Tb2O3
Gap: 3.8 eV

BaTeO3 (P21/m)
Gap: 3.7 eV